The band gap of In1.2Ga0.8HgSe4 is 1.79 eV. For FeAsSe, E_g = 0.6 eV. It takes 2.9 eV to lift an electron across the band gap of Cs2HgSe2. The conduction band of Pb4SeBr6 lies 1.6 eV above its valence band. E_g(cadmium phosphorus triselenide) = 2.28 eV. How wide is the band gap in CsCuPSe3? It's approximately 2.44 eV.